Experimental results

Gd3Sb5O12 (I-43m) by measurement -> unit cell a = 11.04 Å, 16.8 Å³ per atom
Cd0.9Mn0.1Te (F-43m) by measurement -> unit cell a = 6.48 Å
UPt2Si2 (P4/nmm) by measurement -> unit cell c = 9.69 Å
AgHg3As2Cl3 (C2/c) by measurement -> unit cell 25.3 Å³ per atom